Na8Sn2(Ge2S6)2
Band-gap energy: 2.06 eV

BaCdGeS4
Band-gap energy: 2.58 eV

Ge(SeO3)2
Band-gap energy: 5.27 eV

KYGeS4
Band-gap energy: 3.15 eV